Band gap
- (Al0.11Ga0.89)2O3: 4.88 eV
- Al0.25Ga0.25In0.5P: 2.25 eV
- Ca5Ga2Sb6: 0.43 eV
- Zn0.9Mn0.1Ga2Se4: 2.34 eV
- MnGa2Se4: 2.5 eV
- Ga3Zr: 0 eV